The band-gap energy is 2.75 eV for Cd4SiS6, 5.18 eV for La(OH)SO4, 3.1 eV for BS and 3.1 eV for LaOCuS.